Na₃BiO₄
Bandgap: 2.61 eV

NaSb₃F₁₀
Bandgap: 5.0 eV

NaYbSe₂
Bandgap: 1.9 eV

Na₂SnO₃
Bandgap: 4.2 eV